Li3AlN2's gap is 4.4 eV.

Si3N4 possesses a gap of 5.05 eV.

For Ti3N4, the gap is 0.93 eV.

ZrN has a gap of 0 eV. It is a metal.